The band-gap energy is 1.33 eV for In2FeS3.6Se0.4, 2.04 eV for Ga0.4In1.6Se3, 1.8 eV for InSb2S4Cl, 1.89 eV for In0.8Ga1.2HgSe4, 2.8 eV for BaIn2O4 and 0 eV for UPdIn.